Laboratory data

[lab-measured] FeCoNi (Fm-3m): elastic constant C11 = 214 GPa